The bandgap is 1.84 eV for LiGa0.55In0.45Te2 and 0 eV for In0.75Tl0.25.